composition, source, value [micro-eV/atom]
"Co (Fm-3m, film, (111) face): Volume (thickness-independent) term K2V of the second-order uniaxial magnetic anisotropy of uncapped Co(111) films on Cu(111), 2 to 6 monolayers thick, at reduced temperature T/Tc = 0.2; positive favours magnetisation along the film normal", experimental, 98